SrHgGeSe4 possesses a gap of 2.42 eV.

The conduction band of Sr3AlSb3 lies 0.7 eV above its valence band.

SrGa2O4 has a wider gap (4.7 eV) than Sr2CuO3 (1.5 eV).

Sr2MnGe2OS6 is known to have a gap of 3.2 eV.

The gap in SrSn(PO4)2 amounts to about 3.76 eV.

Sr3Ti2O7 and Sr2Ni0.6Zn0.4TeO6 have gaps of 3.2 and 3.8 eV, respectively.

SrCr2As2 is a metal (E_g = 0 eV).

Consider Sr1.3Pb0.7GeSe4, which has a gap of 1.65 eV.